Forbidden gap
- FePSe3: 1.3 eV
- Pb2Se2O7: 3.49 eV
- Cu2GeS1.2Se1.8: 1.26 eV
- Nb3Se12I: 0.2 eV